KCu₄S₃ is metallic, so its gap is 0 eV.

The gap in Er₃GaS₆ amounts to around 3.08 eV.

The valence and conduction bands of Cs₄GeP₄S₁₂ are separated by approximately 3.1 eV.

Sr₂SnS₃F₂ is a wide-gap material. Its gap is 3.06 eV.